Reported measurements

In the laboratory, SbH5C2N2F6 (P21/c, 143 K) shows a unit cell of 11.39 Å³ per atom.
In the laboratory, NaLa(WO4)2 (I41/a) shows a unit cell of a = 5.359 Å, c = 11.656 Å.
According to lab measurements, FeP2H18C6N2O8 (P-1, 153 K) has a unit cell of 9.38 Å³ per atom.
In the laboratory, CaMgB2O5 (P21/c) shows a unit cell of 10.21 Å³ per atom.
According to lab measurements, KPH2O2 (C2/c, 296 K) has a unit cell of 14.32 Å³ per atom.
According to lab measurements, RbHgF3 (Pm-3m) has a unit cell of a = 4.47 Å.
In the laboratory, Mg0.98Al0.02B2 (P6/mmm) shows a unit cell of a = 3.081 Å, c = 3.518 Å.
According to lab measurements, CuSiO3 (R-3) has a unit cell of a = 14.427 Å, c = 7.741 Å, 15.50 Å³ per atom.